| Material | Eg (eV) |
|---|---|
| RuPAs | 0.8 |
| IrAs2 | 1.0 |
| YbAs | 0 |
| Rb7NbAs4 | 1.8 |
| Hg3AsSe4I | 2.13 |
| CdAs2 | 1.0 |